How wide is the gap in CsGeI3? It's 1.6 eV.

CoGe2 is a metal, with no gap.

For NbGe2, the gap is zero.

Fe2Ge2Yb is metallic, so its gap is 0 eV.